Consider bismuth iron chromium oxide (Bi2FeCrO6), which has a band gap of around 1.5 eV.

The band gap is 2.67 eV in calcium pyrovanadate (Ca2V2O7), against 2.65 eV in Mn(SbO2)2.

Na6Si3S8O is a wide-gap material. Its band gap is 3.57 eV.

With a band gap of 5.64 eV, Ba3Lu4O9 is an insulator.

How wide is the band gap in trilithium phosphate? It's 8.0 eV.

Pb0.4Ca0.3Sr0.3MoO4 possesses a band gap of 3.4 eV.

ThTeO is a semiconductor with a band gap of approximately 1.45 eV.

Boric oxide is an insulator with a band gap of around 9.0 eV.

Zn2BHO4 (E_g = 5.33 eV) is an insulator.